Experimental results

compound & method & value [muB per Fe] \\
\hline
FeBr2 (P-3m1, film, 1 layer, 2 K): Effective spin moment per Fe along c in a 6 T field at 2 K for one-layer FeBr2 islands on Au(111). It is field-induced and unsaturated, not the full ordered moment, and is about half the 2.15 muB of a two-layer film (error 10%) & experiment & 1.13 \\
Tl(FeSe)2 (I4/mmm): Net saturation moment per Fe atom (from bulk magnetisation, extrapolated to 0 K; not the local moment) in TlCu1.73Fe0.27Se2, where Cu replaces 86.5% of the Fe & experiment & 0.97 \\
Ca(FeSb3)4 (Im-3, powder, 2 K): Magnetization per Fe atom induced in nearly ferromagnetic CaFe4Sb12 by a 5 T field at 2 K; it rises almost linearly with field, so it is neither a saturation nor a spontaneous ordered moment & experiment & 0.08 \\
Fe3GeTe2 (P63/mmc, 2 K): Orbital moment per Fe atom (site average, parallel to the spin, the value itself and not a change) in Fe3-δGeTe2 with δ = 0.22 Fe vacancies per formula unit, at 2 K and 6 T & experiment & 0.16 \\
Fe3GeTe2 (P63/mmc, 2 K): Orbital moment per Fe atom (site average, parallel to the spin, the value itself and not a change) in Fe3-δGeTe2 with δ = 0.16 Fe vacancies per formula unit, at 2 K and 6 T & experiment & 0.15 \\
LiFeP2O7 (P21, 5 K): Net spontaneous (weak ferromagnetic) moment per Fe along b at 5 K, from slight canting of the antiferromagnetically ordered spins; not the ordered moment of an Fe atom & experiment & 0.024 \\
Fe3GeTe2 (P63/mmc, 2 K): Spin moment per Fe atom (site average, the value itself and not a change) in Fe3-δGeTe2 with δ = 0.41 Fe vacancies per formula unit, at 2 K and 6 T & experiment & 0.84 \\
TiO2 (P42/mnm, film): Net ferromagnetic moment per Fe atom in rutile thin films with 6% of Ti replaced by Fe & experiment & 1.3 \\